EuCu5 has no band gap: it is a metal.

The band gap of Eu2Ga3Ir is 0 eV, as it is metallic.